The bandgap of ZnDy₂S₄ is 3.1 eV.

The valence and conduction bands of Sr2Ni0.2Zn0.8TeO6 are separated by approximately 4.05 eV.

K₂Zn₃S₄ exhibits a bandgap of about 3.7 eV.

The bandgap of Zn0.33Cd0.67Se is 1.99 eV.

Another example is Li₂ZnSnSe₄, with a bandgap of 2.0 eV.

ZrZn₂ is a metal ($E_g$ = 0 eV).